For Mn₂Au, the gap is zero.

Cu₃Au has no gap: it is a metal.

Consider BaAu₂S₂, which has a gap of 2.49 eV.

The accepted value for the gap of NaAu(IO₃)₄ is 2.6 eV.

Consider CuAuSe₄, which has a gap of around 0.52 eV.

Na0.2K0.8AsSe2 has a wider gap (2.07 eV) than MgSiAs₂ (1.83 eV).

What is the gap of AsPd₅? It has none, as it is a metal.

The valence and conduction bands of Ga0.878In0.122As0.113Sb0.887 are separated by approximately 0.58 eV.

The conduction band of Ba2As1.25Bi0.75Se5 lies about 1.37 eV above its valence band.